Table 4. Bandgap of some solids
Material	Eg (eV)
BiCoO₃	1.7
LuRhO₃	2.2